The energy gap is 1.64 eV for ZnCd4Te5, 0.16 eV for Pb0.93Sn0.07Te, 1.53 eV for Zn3Ga2Te6, 0.28 eV for AgPbBiTe3, 0.17 eV for Tl2GeTe5 and 2.85 eV for Ag2Mo3Te3O16.